| Crystal | $E_g$ (eV) |
|---|---|
| LaIrSi₃ | 0 |
| PrAu₂Si₂ | 0 |
| Li₂CdSiS₄ | 3.76 |
| Mo₅SiB₂ | 0 |